Values from experiment

compound	unit cell (experimental)
Ba3ErMn2O9 (Cmc21)	a = 5.82 Å, b = 10.1 Å, c = 14.41 Å, 14.1 Å³ per atom
KBiS2 (R-3m, 293 K)	a = 4.13 Å, c = 22.09 Å, 27.2 Å³ per atom
LiUF6 (R-3, powder, 295 K)	a = 5.28 Å
CaTi2O6 (P21/c)	12.6 Å³ per atom
Ba2CoSe2Cl2O6 (Pnnm, 293 K)	a = 6.76 Å, b = 12.65 Å, c = 5.39 Å, 17.7 Å³ per atom
Ni3Te2 (P21/m)	17.4 Å³ per atom
Co3Se4 (C2/m)	16.3 Å³ per atom
SmCuO2 (R-3m)	a = 3.66 Å, c = 17.08 Å, 16.5 Å³ per atom
Mg2SiO4 (Pnma, powder, 298 K)	a = 10.2 Å
CsB5H8O12 (C2/c)	11.3 Å³ per atom
CaH2O2 (P-3m1, 298 K)	a = 3.59 Å, c = 4.91 Å, 11.0 Å³ per atom
RbFe2S3 (Cmcm, powder)	a = 9.22 Å, b = 11.2 Å, c = 5.44 Å
Cu2ZnSiS4 (Pc, powder)	b = 6.39 Å
SiH11C5NO (R-3, 293 K)	a = 17.86 Å, c = 12.52 Å, 10.1 Å³ per atom
Ag2CO3 (P21/m)	12.6 Å³ per atom
Sr5As3H (P63/mcm)	a = 8.92 Å, c = 7.3 Å, 27.9 Å³ per atom
Cu2H3ClO3 (P-1, 294 K)	10.6 Å³ per atom
La2MgTiO6 (P21/c, powder)	b = 5.57 Å
N2 (Pa-3)	a = 5.64 Å
Mn3V2O8 (Cmce, 153 K)	a = 6.25 Å, b = 11.73 Å, c = 8.49 Å, 12.0 Å³ per atom
C18H11Cl (P21/c, 293 K)	a = 10.78 Å, b = 14.37 Å, c = 8.07 Å
LiLa2SbO6 (P21/c)	12.8 Å³ per atom
Mo3H9I3Cl4O4 (P21/c)	18.5 Å³ per atom
BiPt (P63/mmc)	a = 4.32 Å, c = 5.49 Å, 22.1 Å³ per atom
Zr5GaSn3 (P63/mcm)	a = 8.66 Å, c = 5.88 Å, 21.2 Å³ per atom
SnH12C4S2Br4O2 (P21/c)	15.5 Å³ per atom
Gd2Cl3 (C2/m)	26.7 Å³ per atom
YbNi2B2C (I4/mmm, body-centred tetragonal LuNi2B2C-type, 300 K)	a = 3.49 Å, c = 10.64 Å
Cs4BaP6O18 (P31c)	a = 11.55 Å, c = 9.11 Å, 18.2 Å³ per atom
YCo5 (P6/mmm, powder, CaCu5-type hexagonal, 290 K)	a = 4.95 Å, c = 3.97 Å
Sc1.385Y0.223Fe0.113Zr0.102Mn0.054Yb0.038Mg0.024Dy0.015Hf0.014Ca0.011Er0.008Lu0.007Tm0.001Si1.958Al0.051O7 (C2/m)	a = 6.59 Å, b = 8.55 Å
C5H6N4BrCl (C2/c, 120 K)	11.2 Å³ per atom